CuPS3
Band gap: 2.2 eV

WP
Band gap: 0 eV

K2Ce(PO4)2
Band gap: 2.46 eV

Cs2SnP2Se6
Band gap: 2.06 eV

ScV0.3P0.7O4
Band gap: 3.94 eV

As0.7P0.3
Band gap: 0.28 eV